Take the band gap of Be2SiO4 to be approximately 8.5 eV. What is the band gap of Be22Mo? It has none, as it is a metal.